CaHg5
Band gap: 0 eV

CaSb2
Band gap: 0 eV

Ca2Nb2O7
Band gap: 4.3 eV

LiCaAlF6
Band gap: 12.65 eV

Ca2Si
Band gap: 0.9 eV

CaO
Band gap: 7.0 eV

CaF2
Band gap: 12.0 eV

CaIr2
Band gap: 0 eV

Ca3N2
Band gap: 1.55 eV

CaHg3
Band gap: 0 eV